{"formula": "W2C (P-31m, polycrystal)", "source": "measured", "Poisson's ratio": 0.286}
{"formula": "TaSi2 (P6222, 295 K)", "source": "measured", "Poisson's ratio": 0.19}
{"formula": "BeO (P63mc)", "source": "measured", "Poisson's ratio": 0.201}
{"formula": "Zr (P63/mmc)", "source": "measured", "Poisson's ratio": 0.331}
{"formula": "Th (Fm-3m, polycrystal, 295 K)", "source": "measured", "Poisson's ratio": 0.27}
{"formula": "Ti2Nb3C2N3 (Fm-3m)", "source": "measured", "Poisson's ratio": 0.23}
{"formula": "Cu (Fm-3m, polycrystal, 295 K)", "source": "measured", "Poisson's ratio": 0.34}
{"formula": "Y3Fe5O12 (Ia-3d)", "source": "measured", "Poisson's ratio": 0.29}
{"formula": "MgAl2O4 (Fd-3m, 294 K)", "source": "measured", "Poisson's ratio": 0.27}
{"formula": "Rh (Fm-3m, polycrystal, 295 K)", "source": "measured", "Poisson's ratio": 0.26}
{"formula": "Nb (Im-3m, polycrystal, 295 K)", "source": "measured", "Poisson's ratio": 0.4}
{"formula": "Mo0.760Ti0.226C0.014 (Im-3m, 295 K)", "source": "measured", "Poisson's ratio": 0.327}
{"formula": "BaBi1.98Sm0.02Nb2O9 (I4/mmm)", "source": "measured", "Poisson's ratio": 0.233}
{"formula": "UO2 (Fm-3m)", "source": "measured", "Poisson's ratio": 0.32}
{"formula": "Ti4ZrC4N (Fm-3m)", "source": "measured", "Poisson's ratio": 0.19}
{"formula": "Mn2AlB2 (Cmmm, polycrystal, 97.2% dense, 300 K)", "source": "measured", "Poisson's ratio": 0.19}
{"formula": "LiF (Fm-3m)", "source": "measured", "Poisson's ratio": 0.216}
{"formula": "NiAl (Pm-3m)", "source": "measured", "Poisson's ratio": 0.307}
{"formula": "Sm2Zr2O7 (Fd-3m, powder)", "source": "measured", "Poisson's ratio": 0.277}
{"formula": "HfC (Fm-3m)", "source": "measured", "Poisson's ratio": 0.16}
{"formula": "Li (Im-3m, 298 K)", "source": "measured", "Poisson's ratio": 0.35}
{"formula": "NbCr2 (Fd-3m)", "source": "measured", "Poisson's ratio": 0.32}
{"formula": "SiO2 (P3121, 295 K)", "source": "measured", "Poisson's ratio": 0.079}
{"formula": "RbBr (Fm-3m, 298.15 K)", "source": "measured", "Poisson's ratio": 0.267}
{"formula": "MgSiN2 (Pna21, powder)", "source": "measured", "Poisson's ratio": 0.246}
{"formula": "Al2O3 (R-3c)", "source": "measured", "Poisson's ratio": 0.235}
{"formula": "ThO2 (Fm-3m, 298 K)", "source": "measured", "Poisson's ratio": 0.284}
{"formula": "CaMgC2O6 (R-3, 295 K)", "source": "measured", "Poisson's ratio": 0.293}
{"formula": "Mo0.523Ti0.467C0.010 (Im-3m, 295 K)", "source": "measured", "Poisson's ratio": 0.345}
{"formula": "V (Im-3m, polycrystal, 295 K)", "source": "measured", "Poisson's ratio": 0.37}
{"formula": "Sc2O3 (Ia-3, polycrystal, 99.8% dense)", "source": "measured", "Poisson's ratio": 0.288}
{"formula": "Hf (P63/mmc)", "source": "measured", "Poisson's ratio": 0.281}